yttrium iron garnet
Band gap: 2.8 eV

chlorate of potash (KClO₃)
Band gap: 8.0 eV

PbBi₂O₆
Band gap: 1.92 eV

Ge0.969Ga0.026Mo0.005O2
Band gap: 4.6 eV